CePt2In7 has a band gap of 0 eV. It is a metal.

Cerium dicarbide is a metallic conductor, and has no band gap.

CaCe2S4 has a band gap of 2.15 eV.

The band gap of CePtAl3 is 0 eV, as it is metallic.

CeNi2 is a metal (E_g = 0 eV).

How wide is the band gap in CeZn3P3? It's approximately 0.37 eV.